Cr3Os
Band gap: 0 eV

indium phosphide (InP)
Band gap: 1.35 eV

Rb2AgPS4
Band gap: 2.6 eV

cadmium silicon phosphide (CdSiP2)
Band gap: 2.2 eV

osmium diphosphide
Band gap: 1.2 eV

SrPd2P2
Band gap: 0 eV

Li3AlP2
Band gap: 2.75 eV

SrZn2P2
Band gap: 1.7 eV

RbPAuSe3
Band gap: 1.95 eV

Li6PS5I
Band gap: 3.91 eV